LiSi₂N₃ is an insulator. Its band gap is 6.4 eV.

For titanium(III) nitride, the band gap is zero.

Take the band gap of aluminium nitride (AlN) to be about 6.2 eV.

BaSiN₂'s band gap is 4.1 eV.

The band gap of BC₂N is 2.0 eV.

The valence and conduction bands of C₂₈H₂₀F₄N₆ are separated by 0.81 eV.